Lithium aluminum nitride (Li3AlN2)'s energy gap is approximately 4.4 eV.

LiBa2InS4 is a wide-gap material. Its energy gap is 3.05 eV.

Lithium magnesium nitride is characterized by an energy gap of about 3.3 eV.

LiIn(IO3)4 has an energy gap of approximately 4.27 eV.